Reported measurements

Task: give the experimental result for In2Pd8Se (P4/mmm, powder).
Answer: unit cell a = 4.007 Å, c = 10.945 Å

Task: give the experimental result for Fe7Se8 (P3121).
Answer: unit cell a = 7.17 Å, c = 17.46 Å, 17.27 Å³ per atom

Q: What unit cell has been measured for Ce3InC (Pm-3m)?
A: a = 5.122 Å, 26.87 Å³ per atom.

Q: What unit cell has been measured for C3H6O (P21/c, powder, 3 K)?
A: b = 4.152 Å.

Task: give the experimental result for Na3MoO3F3 (R3).
Answer: unit cell a = 5.631 Å, c = 14.546 Å, 13.31 Å³ per atom

Q: What unit cell has been measured for Li4Ca2Mg(SiN3)2 (C2/m, 293 K)?
A: a = 5.906 Å, b = 9.817 Å, c = 5.611 Å.

Q: What unit cell has been measured for Nb0.92Ti0.08FeSb (F-43m, 95.5% dense)?
A: a = 5.945 Å.

Q: What unit cell has been measured for TcO3F (P21/c, 158 K)?
A: a = 5.689 Å, b = 5.069 Å, c = 9.305 Å.

Task: give the experimental result for AgSmMo2O8 (I-4).
Answer: unit cell a = 5.275 Å, c = 11.559 Å

Q: What unit cell has been measured for Ho3CoGaS7 (P63, powder)?
A: c = 6.072 Å.

Q: What unit cell has been measured for Tm2O3 (I213)?
A: a = 10.52 Å, 14.55 Å³ per atom.

Task: give the experimental result for C7H5NO5 (P-1, 120 K).
Answer: unit cell 9.91 Å³ per atom

Task: give the experimental result for ErAgGe (P-62m).
Answer: unit cell a = 7.063 Å, c = 4.173 Å, 20.03 Å³ per atom

Task: give the experimental result for C2H6ON7 (P21/c, 293 K).
Answer: unit cell 9.15 Å³ per atom

Task: give the experimental result for BaPr2NiO5 (Immm).
Answer: unit cell a = 3.834 Å, b = 5.962 Å, c = 11.698 Å, 14.85 Å³ per atom

Task: give the experimental result for Cr2CoO4 (Fd-3m).
Answer: unit cell a = 8.335 Å, 10.34 Å³ per atom

Q: What unit cell has been measured for Li2Mn0.5Fe0.5SiO4 (Pmn21)?
A: a = 6.258 Å, b = 5.375 Å, c = 5.006 Å.

Task: give the experimental result for SiO2 (P3221).
Answer: unit cell a = 4.916 Å, c = 5.405 Å, 12.57 Å³ per atom

Task: give the experimental result for Cd0.6Zn0.4S (P63mc).
Answer: unit cell a = 4.03 Å, c = 6.61 Å

Task: give the experimental result for Ba4Cl6O (P63mc).
Answer: unit cell a = 9.97 Å, c = 7.49 Å

Q: What unit cell has been measured for LaTaO4 (P21/c)?
A: 13.63 Å³ per atom.

Task: give the experimental result for HfCu2Te3 (C2/m).
Answer: unit cell a = 20.188 Å, b = 4.054 Å, c = 7.216 Å

Q: What unit cell has been measured for CuAl2O4 (Fd-3m, powder)?
A: a = 8.076 Å.

Task: give the experimental result for Nd3GdAl4O12 (Pnma, 295 K).
Answer: unit cell b = 7.484 Å

Task: give the experimental result for K2NaGaP2 (Ibam).
Answer: unit cell a = 6.613 Å, b = 14.49 Å, c = 6.401 Å, 25.56 Å³ per atom

Task: give the experimental result for U2Ni21B6 (Fm-3m).
Answer: unit cell a = 10.647 Å, 10.40 Å³ per atom

Q: What unit cell has been measured for Zr2.004Al2.981Ti0.015 (Fdd2)?
A: a = 9.589 Å, b = 13.946 Å, c = 5.578 Å.

Task: give the experimental result for KLaS2 (R-3m).
Answer: unit cell c = 21.929 Å

Task: give the experimental result for AuBr3 (P21/c).
Answer: unit cell 30.66 Å³ per atom

Q: What unit cell has been measured for BaAs3 (C2/m)?
A: c = 6.015 Å.

Q: What unit cell has been measured for PrCo2Ge2 (I4/mmm, powder)?
A: a = 4.05 Å, c = 10.18 Å.

Q: What unit cell has been measured for HCl (Cmc21, powder, 92.4 K)?
A: a = 5.826 Å.